Values from experiment

composition	value (measured) [degrees C]
SrTiO3 (Pm-3m): Temperature (approximate) of the second-order structural transition in SrTi0.5Hf0.5O3 (half of the Ti replaced by Hf), below which the perovskite has an orthorhombic (Cmcm) distortion; with a quarter of the Ti replaced it is cubic from room temperature up	250
TiSi2 (Cmcm, film): Temperature at which C49 TiSi2 transforms to C54 on heating at 3 K/s, for a film grown from Ti on Si with a 0.64 nm Al interlayer; Al raises it from 767 degrees C without Al, so C49 survives to higher temperature (a kinetic, not equilibrium, temperature; most Al lies near the upper interface of the TiSi2, and the amount dissolved in it is not given)	853
Ni (Fm-3m): Chemical order-disorder temperature of Ni with 50 at.% Pt (NiPt): on cooling below it, the disordered fcc solid solution orders into the tetragonal L1_0 structure in a first-order transition	645
BaTiO3 (R3m): Ferroelectric ordering temperature (diffuse transition), cubic paraelectric to rhombohedral on cooling, of BaTiO3 with 20% of Ti replaced by Sn; down from 42 C at 11% Sn	-36
SrTiO3 (Pm-3m): Ferroelectric Curie temperature (permittivity peak) of SrTiO3 with 75% of the Sr replaced by Ba	37
TePb (Fm-3m): Approximate top of the miscibility gap of PbTe1-xSex (consolute temperature): below it the rock-salt solid solution unmixes into Te-rich and Se-rich phases	350
BaTiO3 (Pm-3m): Ferroelectric Curie temperature (cubic paraelectric above, tetragonal ferroelectric below) of BaTiO3 with 0.9% of the Ti replaced by Zr; it falls as Zr is added	130.8
FeNi3 (Pm-3m): Atomic order-disorder temperature (L1_2 to disordered fcc) of Ni3Fe with half of the Fe replaced by Mn, Ni3Fe0.5Mn0.5; the same table gives 530 degrees C for Mn-free Ni3Fe (75% Ni), from a different study	600
HgS (P3221, powder): Equilibrium temperature of the structural transition between cinnabar (stable below) and zinc-blende HgS (metacinnabar, stable above), for stoichiometric HgS in contact with liquid mercury (uncertainty 2 degrees)	345